The valence and conduction bands of Zn0.11Cd0.89Se are separated by 1.82 eV. Zn0.76Ga0.24N0.24O0.76 is characterized by a bandgap of around 2.83 eV. The bandgap in zinc orthogermanate (Zn2GeO4) amounts to 4.68 eV. What is the bandgap of Ba1.25Sr0.75ZnWO6? It is about 3.34 eV.